It takes 3.62 eV to lift an electron across the band gap of Sn3PO5F.

For TiOCl, the band gap is 1.8 eV.

SrSn(PO4)2 is a wide-gap material whose band gap is about 3.76 eV.

The conduction band of Ti0.995V0.005O2 lies about 3.21 eV above its valence band.